How wide is the bandgap in FeAs₂? It's approximately 0.2 eV.

Eg(GeAs₂) = 1.06 eV.

Take the bandgap of NaSnAsS₄ to be 2.17 eV.

Eg(LaOMnAs) = 1.07 eV.

What is the bandgap of Ga0.5In0.5As? It is approximately 0.72 eV.

ThAsSe is a metal (Eg = 0 eV).

What is the bandgap of As₂S₃? It is 2.5 eV.

For LaZnAsO, Eg = 1.5 eV.

The conduction band of Ca₂CdAs₂ lies approximately 1.0 eV above its valence band.

For V₂AsC, the bandgap is zero.